Ba3S(GeOS3)
Gap: 3.63 eV

BaMnSnS4
Gap: 1.9 eV

BaTiS3
Gap: 0.3 eV

Ba0.75Sr1.25ZnWO6
Gap: 3.58 eV